U(SiPd)2 (I4/mmm, 115 K): Volume-averaged ordered U moment of the incommensurate sine-wave antiferromagnetic phase at 115 K under 0.8 GPa of in-plane uniaxial (not biaxial) compressive stress along [010]; it falls linearly from 2.0(1) muB/U at zero stress | experimental | value 1.5 muB/U
U(SiPd)2 (I4/mmm, 5 K): Ordered U moment of the commensurate antiferromagnetic phase, q = (0,0,1), at 5 K under in-plane uniaxial (not biaxial) compressive stress of up to 0.8 GPa along [010]; unchanged from its zero-stress value of 2.2(1) muB/U | experimental | value 2.2 muB/U